Take the band gap of trimanganese tellurate to be 2.6 eV. Take the band gap of BiGaTeO6 to be approximately 3.49 eV. Cd0.9482Zn0.0518Te has a 1.54 eV band gap. Consider Ba2CdTeO6, which has a band gap of around 3.3 eV.